Ce3Pt3Sb4
Band gap: 0.08 eV

PtSi
Band gap: 0 eV

PtS
Band gap: 0.64 eV

K2PtI6
Band gap: 1.36 eV

MnPt
Band gap: 0 eV

NdPt3Si
Band gap: 0 eV